Bandgap
- LaPb3: 0 eV
- PbIn6Te10: 1.08 eV
- Ag2PbSiS4: 1.87 eV
- Pb2.8SBr1.8I1.9: 2.29 eV
- Ta3PbS6: 0 eV
- CsPbBr2.7Cl0.3: 2.36 eV